| Crystal | Band gap (eV) |
|---|---|
| CaTa2O6 | 4.0 |
| Ba2Ca(BO2)6 | 6.97 |
| Ca6Sb0.94Bi1.06N2 | 1.1 |
| Ca2CdTeO6 | 3.9 |